Experimental results

composition	unit cell (experimental)
PbWO4 (P21/c)	a = 5.567 Å, c = 13.577 Å
IrP2 (P21/c, powder)	a = 5.74 Å, b = 5.79 Å, c = 5.85 Å
V3Sb2 (R-3m, powder, 295 K)	a = 5.554 Å, c = 20.337 Å
Fe1.8Ni0.96Rh0.24P (I-4, 295 K)	a = 9.093 Å, c = 4.486 Å
Hf2.85Zr0.15N1.74 (R-3m)	a = 3.212 Å
NaCoF3 (Pnma, powder)	b = 7.793 Å
CoHC5O4 (C2/m, 150 K)	10.00 Å³ per atom
Ba2PrCu3O7 (Pmmm)	a = 3.906 Å, b = 3.906 Å, c = 11.803 Å, 13.85 Å³ per atom